| compound | heat capacity [J/(mol K)], lab-measured |
|---|---|
| LiGaSe2 (Pna21, 295 K) | 96.2 |
| PtTe2 (P-3m1, 298.15 K) | 75.12 |
| CaMg2 (P63/mmc, polycrystal, 300 K) | 74.94 |
| V2CuO6 (P-1, powder, 320 K) | 175.1 |